Band gap
- CuTe2Cl: 1.2 eV
- Pu2TeO2: 0.65 eV
- Ag2GeTe3: 0.25 eV
- Ge30P16Te8: 0.62 eV
- TmTe: 0.3 eV
- SiSbTe3: 0.6 eV
- USbTe: 0 eV
- NaSbTe2: 0.47 eV
- K2ZnTe2: 3.0 eV
- CuSeTe: 0 eV